Laboratory data

When C8H4INO (P21/c, 273 K) is measured, the unit cell is 12.25 Å³ per atom.
Researchers measured Cs(CO)2 (C2/m, powder, 295 K) and found that its unit cell is a = 11.177 Å, b = 7.045 Å, c = 4.742 Å.
When CsZn4BP2O11 (P21/m, 296 K) is measured, the unit cell is 14.74 Å³ per atom.
When Na2Mn3O7 (P-1) is measured, the unit cell is 11.43 Å³ per atom.
Researchers measured CrB2 (P6/mmm, powder, 300 K) and found that its unit cell is a = 2.971 Å, c = 3.068 Å.
When CuAl2O4 (Fd-3m) is measured, the unit cell is a = 8.081 Å.
Researchers measured K2SrTa2O7 (I4/mmm, powder) and found that its unit cell is a = 3.986 Å, c = 21.785 Å.
When NdTaO4 (P2/c) is measured, the unit cell is c = 5.43 Å.